Table 4. Band gap of some solids
Material	Eg (eV)
Cd0.9Zn0.1Te	1.57
KMnCuTe₂	0.95
AgInTe₂	0.96
PbSe0.5Te0.5	0.3
Ti₂Te₂P	0
CuIn₅Te₈	0.94